How wide is the gap in Y3Fe5O12? It's approximately 2.8 eV.

It takes 7.52 eV to lift an electron across the gap of BaAlBO3F2.

BiOF is a wide-gap material with a gap of about 3.6 eV.

Cs2AgF4 has a 2.2 eV gap.

The accepted value for the gap of BaTeH2(OF2)2 is 5.9 eV.

The gap of LiYF4 is 10.3 eV.